Measured properties

## K4HgSe3O (P21, 100 K)
Experimental results
unit cell: 30.04 Å³ per atom